| Compound | Band gap (eV) |
|---|---|
| KClO4 | 6.0 |
| CsTl0.9Cl3 | 2.5 |
| Cs2SnCl2.57Br3.43 | 3.51 |
| Cs2PtCl6 | 2.16 |
| CsPb2Cl3.57Br1.43 | 4.1 |
| Rb2TeCl6 | 2.38 |
| TlCl | 3.2 |
| TlHgCl3 | 2.74 |
| CdCl2 | 6.4 |
| CsNiCl3 | 3.51 |